The conduction band of SrP2 lies about 1.3 eV above its valence band.

ZnGeP2 is known to have a band gap of 2.2 eV.

E_g(Na0.3K0.7Ag2PS4) = 2.89 eV.

NiPS3 exhibits a band gap of about 1.6 eV.